Table 9. Band gap of some solids
Material	E_g (eV)
europium	0
EuIr4In2Ge4	0.26